## NiV2O6 (Pbcn, powder, columbite, orthorhombic, Pbcn setting, 300 K)
Experimental results
unit cell: a = 13.352 Å

## KNa2BO3 (Pmmn)
Experimental results
unit cell: a = 5.602 Å, b = 6.039 Å, c = 5.568 Å, 13.45 Å³ per atom

## TbI3 (R-3, powder)
Experimental results
unit cell: c = 20.838 Å

## C17H27S (P-1, 200 K)
Experimental results
unit cell: 8.61 Å³ per atom

## KBiS2 (R-3m, powder, 293 K)
Experimental results
unit cell: a = 4.13 Å, c = 22.095 Å

## HgAl2Se4 (Fd-3m)
Experimental results
unit cell: a = 10.78 Å

## Nd2CuO4 (I4/mmm)
Experimental results
unit cell: a = 3.945 Å, c = 12.171 Å, 13.53 Å³ per atom

## HfO2 (Fm-3m)
Experimental results
unit cell: a = 5.115 Å, 11.15 Å³ per atom

## C6H5NO2 (P-1, 295 K)
Experimental results
unit cell: 9.91 Å³ per atom

## Y5Al3C4 (P4/mbm)
Experimental results
unit cell: a = 10.844 Å, c = 3.523 Å

## La3GaBr3 (Pm-3m)
Experimental results
unit cell: a = 6.075 Å

## Ca4FeN4 (Ibca, orthorhombic Ibca)
Experimental results
unit cell: a = 6.903 Å, b = 6.919 Å, c = 22.552 Å